Measured properties

composition & method & elastic constant C11 [GPa] \\
\hline
K3NaCr2O8 (P-3m1, 295 K) & experiment & 60.4 \\